compound & method & value [eV per unit x] \\
\hline
ScN (Fm-3m, film): Slope of the direct X-point gap of rocksalt Sc1-xAlxN with Al fraction x, for x = 0 to 0.2, corrected for the Moss-Burstein shift (2.15 eV at x = 0); positive means Al widens the gap & experiment & 2.75 \\